Values from experiment

compound	band gap (experimental) [eV]
BaTaO2N (Pm-3m)	2.0
BaV2SeO8 (Pnma, powder, UV-vis diffuse reflectance)	2.13
MoH2Te2O8 (I-4, tetragonal I-4, UV-Vis-NIR transmittance, 300 K)	3.39
FeSb2 (Pnnm, marcasite, orthorhombic Pnnm, four-probe resistivity)	0.03
CsPbBr2.7Cl0.3 (Pnma, diffuse reflectance)	2.36
Zn3CdO4 (P63mc, near-band-edge luminescence)	2.46
TiS3 (P21/m, photocurrent spectroscopy, 77 K)	0.9
Y0.22Al0.78N (P63mc, spectroscopic ellipsometry)	4.5
Li0.2Na0.8AsSe2 (Cc)	1.57
In4Se3 (Pnnm, optical measurement)	0.62
Sb4O5Cl2 (P21/c, powder, monoclinic, UV-vis diffuse reflectance)	3.38
CuInTe2 (I-42d, polycrystal, diffuse reflectance, 295 K)	0.93
Ba3Y4O9 (R3, powder, diffuse reflectance)	5.59
SmS (Fm-3m, 4f to conduction band gap from temperature dependence of conductivity and Hall constant)	0.23
Ge0.95Sn0.05 (Fd-3m, film, photovoltage spectroscopy, 82 K)	0.59
PtS (P42/mmc, powder, diffuse reflectance)	1.4
Zn0.999Pd0.001O (P63mc, nanostructure, UV-vis absorption, 295 K)	3.14
SrCu2O2 (I41/amd, polycrystal, spectroscopic ellipsometry)	3.34
MnTe (P63mc, film, 100 nm, Tauc plot from transmittance and reflectance)	2.5
Bi12SiO20 (I23, powder, diffuse reflectance UV-vis absorption edge)	3.16
WSe2 (P63/mmc, 2H)	1.2
TiSe2 (P-3c1, film, 3 layers, ARPES, 10 K)	0.09
Gd2Sn2O7 (Fd-3m, experimental value quoted from Pei et al. (2024))	4.9
KAgCdS2 (P-3m1, diffuse reflectance)	1.92